Band gap
- As₂S₃: 2.5 eV
- Ba₂As₂S₅: 2.02 eV
- GeAs₂: 1.06 eV
- As0.41P0.59: 0.19 eV